TiB2 is a metal (Eg = 0 eV).

Gd2TiZnO6 exhibits a band gap of around 3.8 eV.

Take the band gap of Bi2Ti4O11 to be 3.24 eV.

The accepted value for the band gap of Bi0.5Na0.5TiO3 is about 3.3 eV.